formula & method & Debye temperature [K] \\
\hline
Ba2Y(CuO2)4 (Cmmm, calorimetric) & experiment & 350 \\
Y2C3 (I-43d, polycrystal, calorimetric) & experiment & 530 \\
TlNi2S2 (I4/mmm, ThCr2Si2-type tetragonal, calorimetric) & experiment & 197 \\
Na0.6CoO2 (P63/mmc, gamma phase, layered, prismatic Na, calorimetric) & experiment & 316 \\
Ti2O3 (R-3c, calorimetric) & experiment & 674 \\
Y3Rh (Pnma, polycrystal, calorimetric) & experiment & 186 \\
Kr (Fm-3m) & experiment & 71.7 \\
LuAgCu4 (F-43m, calorimetric) & experiment & 257 \\
CaCu1.7As2 (I4/mmm, calorimetric) & experiment & 303 \\
RuO2 (P42/mnm, calorimetric) & experiment & 650 \\
Zr (P63/mmc) & experiment & 291 \\
LaNi2B2C (I4/mmm, calorimetric) & experiment & 495 \\
SrMoO4 (I41/a, calorimetric) & experiment & 373 \\
ZnFe2O4 (Fd-3m, elastic) & experiment & 565.6 \\
NbTaTi (Im-3m, calorimetric) & experiment & 222 \\
HgTe (F-43m, elastic) & experiment & 141 \\
CeCrGe3 (P63/mmc, polycrystal, calorimetric) & experiment & 250 \\
TaNi2Al (Fm-3m, calorimetric) & experiment & 299 \\
Bi (R-3m) & experiment & 120 \\
OsB2 (Pmmn, orthorhombic OsB2 type, calorimetric) & experiment & 539 \\
PdSn4 (Ccce, orthorhombic PtSn4-type, calorimetric) & experiment & 230 \\
Fe0.56Ni0.44 (Fm-3m, elastic) & experiment & 396 \\
Ti3AlC2 (P63/mmc, elastic) & experiment & 760 \\
Mg2Ge (Fm-3m, calorimetric) & experiment & 488 \\